Experimental results

Rb2In3 (I4/mmm) | experimental | unit cell c = 15.9 Å
C2H9O8N5Cl2 (P-1, 100 K) | experimental | unit cell 9.9 Å³ per atom
LiInP2Se6 (P-31c, powder, 295 K) | experimental | unit cell c = 13.35 Å
Al13Co4 (Pmn21) | experimental | unit cell a = 8.16 Å, b = 12.34 Å, c = 14.45 Å
CdP4H24C6N2O14 (P-1, 110 K) | experimental | unit cell 9.2 Å³ per atom
CsSnF3 (P21/c, 296 K) | experimental | unit cell 22.7 Å³ per atom
LiUF6 (R-3, powder, 295 K) | experimental | unit cell c = 14.37 Å
Nd2MgGe2 (P4/mbm) | experimental | unit cell a = 7.41 Å, c = 4.36 Å
C18H18N4NiO6 (P-1, 295 K) | experimental | unit cell 9.6 Å³ per atom
Na2CrCoF7 (C2/c) | experimental | unit cell 12.6 Å³ per atom
SiO2 (P21/c) | experimental | unit cell 15.9 Å³ per atom
C7H9CuN3O4 (P-1, 295 K) | experimental | unit cell 9.1 Å³ per atom